Laboratory data

## KMgSb (P4/nmm)
Experimental results
unit cell: a = 4.812 Å, c = 8.202 Å

## Hg3H4S2O11 (C2/c)
Experimental results
unit cell: 11.41 Å³ per atom

## Lu4RhIn (F-43m)
Experimental results
unit cell: a = 13.297 Å

## SnSe2 (P-3m1, nanostructure)
Experimental results
unit cell: a = 3.812 Å